Table 5. Band gap of some solids
Material	E_g (eV)
ZrIrSb	1.9
Ca₃AlSb₃	0.65
Ca₅Ga₂Sb₆	0.43
DyNiSb	0.13
In0.14Ga0.86Sb	0.55
CrSbSe₃	0.7
Y₂InSbO₇	2.62
EuAuSb	0
Pb₉Sb₂₂S₄₂	1.48
CeAgSb₂	0